Bandgap
- NaLiZnS2: 3.41 eV
- LiMn2O4: 1.2 eV
- Li3Sb (hexagonal): 1.0 eV
- LiAg3(RuO3)2: 0.1 eV
- LiEuPSe4: 2.0 eV
- Li3Bi: 0.7 eV
- LiNb0.55Ta0.45O3: 3.97 eV
- Li2TeS3: 1.95 eV
- Li2B4O7: 10.1 eV
- Li3GaP2: 2.18 eV